| compound | unit cell, lab-measured |
|---|---|
| BiC2ON9H6S (P-1, 298 K) | 11.77 Å³ per atom |
| Nd2TeO2 (I4/mmm) | a = 4.031 Å, c = 12.771 Å |